Band gap
- UPdSb: 0 eV
- PdCoO₂: 0 eV
- SrPd₂Ge₂: 0 eV
- Pd₃Ag₂S: 0 eV
- ScPd₂Sn: 0 eV
- YbPdCu₄: 0 eV